Ag2BaSiSe4 is characterized by a bandgap of approximately 1.83 eV.

AgBr has a wider bandgap (2.6 eV) than Ag8GeS6 (1.39 eV).

Al2Ag2Bi2S3Cl8 is a semiconductor whose bandgap is 2.2 eV.

With a bandgap of 2.27 eV, AgAlTe2 is a semiconductor.

AgGaSe2 possesses a bandgap of 1.8 eV.

Another example is AgAlP2Se6, with a bandgap of 2.42 eV.

AgGaGeS4 is a semiconductor whose bandgap is approximately 2.8 eV.

E_g(Ag2CO3) = 2.5 eV.

For Ag3AsO4, the bandgap is 1.55 eV.